CuInSe₂ possesses a bandgap of around 1.02 eV. CuTe₂ has no bandgap: it is a metal. Eg(Cu₂FeSnS₄) = 1.5 eV. CuNb₃O₈ possesses a bandgap of about 1.3 eV.